The band-gap energy is 0 eV for Ca3Ge13Rh4, 12.0 eV for CaF2, 2.67 eV for Ca2V2O7, 2.08 eV for Ca3Fe2Cl2O5, 7.0 eV for Ca2MgSi2O7, 5.05 eV for Ca2SnO4, 0 eV for Ca3Ir4Ge13, 0 eV for CaAu5, 0 eV for Ca and 7.0 eV for Ca12Al14O33.